| Material | Forbidden gap (eV) |
|---|---|
| EuC4O4 | 2.64 |
| EuNiGe3 | 0 |
| EuScCuS3 | 1.63 |
| KPb2C2O6F | 3.9 |
| LiF | 13.7 |
| LaS0.108Se0.892F | 2.23 |
| KSrCO3F | 6.36 |
| LaFS0.25Se0.75 | 2.28 |
| YOF | 7.2 |
| KNiF3 | 6.2 |